Experimental results

Task: give the experimental result for LiCo0.97Cd0.03O2 (R-3m).
Answer: unit cell c = 14.04 Å

Q: What unit cell has been measured for ZnFe8Co3O16 (Fd-3m)?
A: a = 8.4 Å.

Q: What unit cell has been measured for In0.936Pd2.94Cu0.124 (I4/mmm)?
A: a = 4.12 Å, c = 7.31 Å.

Task: give the experimental result for MgB4O7 (Cmcm, 293 K).
Answer: unit cell a = 10.85 Å, b = 6.51 Å, c = 5.14 Å

Task: give the experimental result for C8H7NO5 (P-1, 298 K).
Answer: unit cell 10.3 Å³ per atom

Task: give the experimental result for PrB5BrO11 (P21/c, 100 K).
Answer: unit cell 14.6 Å³ per atom

Q: What unit cell has been measured for H13S2N3O8 (P-1, 126 K)?
A: 8.6 Å³ per atom.

Task: give the experimental result for C6H19O4N2Cl (P21).
Answer: unit cell 9.1 Å³ per atom